Table 1. Band gap of some solids
Material	Eg (eV)
Bi₂TeO₅	3.21
BaBiTe₃	0.26